CePt3B is a metal, with no band gap. V3Pt is a metal ($E_g$ = 0 eV).